Aluminium nitride is an insulator with a forbidden gap of around 6.2 eV. Consider Al1.04In0.96P2, which has a forbidden gap of about 2.3 eV. AlAu₄ has a forbidden gap of 0 eV. It is a metal. The valence and conduction bands of strontium monoaluminate are separated by 6.5 eV.